The band gap of Ca2SnS4 is approximately 2.32 eV. It takes 2.82 eV to lift an electron across the band gap of Ca4Bi6O13.